V2PbO6 (Eg = 2.6 eV) is a semiconductor.

Pb5(VO4)3Cl has a band gap of about 2.99 eV.

The valence and conduction bands of PbTe are separated by 0.31 eV.

Ca2PbO4 is characterized by a band gap of 2.94 eV.

The conduction band of PbBi4Te7 lies approximately 0.2 eV above its valence band.

Pb3.0SBr1.2I2.8 exhibits a band gap of 2.26 eV.

The conduction band of Pb0.91Ge0.09Se lies 0.28 eV above its valence band.

The valence and conduction bands of Pb14As6S23 are separated by around 1.38 eV.

PbSnS2's band gap is approximately 1.05 eV.

What is the band gap of Ca2Pb? It is 0.46 eV.